Measured properties

FePd3 (Pm-3m): Induced magnetic moment on one Pd atom, parallel to Fe, of Pd3Fe in the chemically disordered fcc phase (A1, Fm-3m); the L12-ordered (Pm-3m) phase has 0.420 muB in the same table | lab-measured | value 0.345 muB
La(MnGe)2 (I4/mmm, 2 K): Ferromagnetic component (35 degrees from c, uncertainty 0.24 muB) of the canted ordered Mn moment at 2 K in LaMn1.625Fe0.375Ge2, with 18.75% of the Mn replaced by Fe | lab-measured | value 1.77 muB
Cr (Im-3m): Average moment per Fe atom in Cr with 12 and 14 at.% Fe, from polarized diffuse neutron scattering | lab-measured | value 2 muB
NaFeO2 (R-3m): approximate saturation moment per Fe atom when a high magnetic field forces the antiferromagnet's spins parallel | lab-measured | value 5 muB
Cr2CdO4 (Fd-3m, 1.8 K): Net magnetization per Cr atom of CdCr2O4 on the field-induced plateau from 28 T to about 60 T, where three Cr spins in four point along the field and one against it; this is half the moment with all Cr spins parallel | lab-measured | value 1.5 muB
Ca2CoSi2O7 (P-421m, 2.5 K): Ordered moment per Co atom at 2.5 K and zero field in the antiferromagnetic state (spins in the ab plane, antiparallel within each Co plane and parallel from one plane to the next along c) | lab-measured | value 2.8 muB
Fe (Im-3m, powder): Magnetic moment on a Pd atom dissolved in bcc Fe, constant over the bcc range of 0-26 at.% Pd, as inferred from saturation magnetization together with Mössbauer spectra (positive = parallel to the Fe moments) | lab-measured | value 0.35 muB
La(MnGe)2 (I4/mmm, powder, 28 K): Ferromagnetic component of the Mn moment in the conical state of LaMn2Ge2 (along c, parallel in all Mn planes), per Mn atom at 28 K | lab-measured | value 1.61 muB
MnSi (P213, 4.2 K): Saturated moment per Mn atom at 4.2 K under a hydrostatic pressure of 3.6 kbar (0.389 muB at ambient pressure) | lab-measured | value 0.374 muB
Fe2As (P4/nmm): Size of the ordered moment per atom on the Fe site with the smaller moment, in the antiferromagnetic ground state (ferromagnetic Fe trilayers alternating in sign along c); temperature not given in the source | lab-measured | value 1.28 muB
La2CoPtO6 (P21/c, powder, P21/n setting, 12 K): Ordered magnetic moment per Co atom (magnitude, spin plus orbital) at 12 K in the antiferromagnetic state of La2CoPtO6, with propagation vector (-1/2, 0, 1/2) and components (0.8, 0, 2.7) muB along a, b, c in the P21/n setting | lab-measured | value 2.8 muB
Ru (P63/mmc, film): Approximate magnetic moment per magnetic Fe atom in short-period single-crystal Fe/Ru superlattices, with in-plane anisotropy; two Fe layers at the interface are magnetically dead | lab-measured | value 1.7 muB
LiCrTe2 (P-3m1, powder, 1.8 K): Ordered moment per Cr atom at 1.8 K in the zero-field A-type antiferromagnetic state (spins along c, parallel within each (0001) plane and antiparallel between neighbouring planes, propagation vector (0 0 1/2)) | lab-measured | value 3.09 muB
CsVBr3 (P63/mmc): Low-temperature ordered moment of one V atom in the antiferromagnetic state (spins antiparallel from one V plane to the next along c, 120° triangular arrangement within a plane), against 3 muB for a full S = 3/2 spin | lab-measured | value 1.87 muB
Cr2NiO4 (Fd-3m, powder, 2 K): Mean ordered moment per tetrahedral-site (Ni/Cu) atom at 2 K, antiparallel to the net Cr moment, with 20% of the Ni replaced by Cu, against 1.83(9) muB in undoped NiCr2O4 (spinel orthorhombically distorted at 2 K) | lab-measured | value 1.94 muB
Sb2Te3 (R-3m, film, 5 K): Saturation moment per Cr atom at 5 K in ferromagnetic Sb1.58Cr0.42Te3 | lab-measured | value 2.8 muB